HgSb4S8 has a 1.68 eV gap.

The gap of SbAs is 0 eV, as it is metallic.